The bandgap in Sr3SbN amounts to around 1.15 eV.

For Bi2O2(OH)(NO3), $E_g$ = 3.24 eV.

$E_g$(C16H22Br6F2N2Sn) = 2.58 eV.

Molybdenum mononitride is a metal ($E_g$ = 0 eV).

C4H4N6O5 is a semiconductor. Its bandgap is 2.45 eV.

The accepted value for the bandgap of ZnGeGaN3 is 3.03 eV.

C18H14N2O2S2 is a semiconductor. Its bandgap is around 2.46 eV.

C5H6ClN3O2 is a semiconductor whose bandgap is 2.87 eV.

NiC2(SN)2 has a 2.5 eV bandgap.

$E_g$(BaHfN2) = 2.17 eV.